Table 1. Band gap of some solids
Material	E_g (eV)
BaMnSnS4	1.9
SnC2(SN)2	3.37